{"formula": "ThNi2 (P6/mmm)", "source": "measured", "unit cell": "a = 3.96 Å, c = 3.83 Å, 17.3 Å³ per atom"}
{"formula": "Li2EuSi2N4 (Pa-3, cubic, Li2SrSi2N4 type)", "source": "measured", "unit cell": "a = 10.7 Å"}
{"formula": "BaCo2(AsO4)2 (R-3, powder, trigonal honeycomb, hexagonal setting)", "source": "measured", "unit cell": "a = 5 Å, c = 23.49 Å"}
{"formula": "Ti2FeO5 (Cmcm)", "source": "measured", "unit cell": "a = 3.76 Å, b = 9.81 Å, c = 10.09 Å, 11.6 Å³ per atom"}
{"formula": "SrSi1.9859Ga0.0141 (P4132, 295 K)", "source": "measured", "unit cell": "a = 6.54 Å"}
{"formula": "BaTi0.70Zr0.30O3 (Pm-3m, cubic perovskite, 300 K)", "source": "measured", "unit cell": "a = 4.06 Å"}
{"formula": "C6H5ONS4 (P21/c, 150 K)", "source": "measured", "unit cell": "13.3 Å³ per atom"}
{"formula": "Ti (P6/mmm)", "source": "measured", "unit cell": "a = 4.6 Å"}